Table 4. Forbidden gap of some solids
Material	$E_g$ (eV)
Pd2SnTm	0
Po	0
PrVO4	3.06
Pr2TeO2	2.6